compound	value (measured) [GPa per at.% Cr]
Ti3Al (P63/mmc, polycrystal): Rise in the nanoindentation hardness of Al-rich alpha2 Ti3Al per at.% of dissolved Cr, between Ti-40Al and Ti-38.9Al-2.2Cr (positive means harder; the site of Cr was not determined)	0.2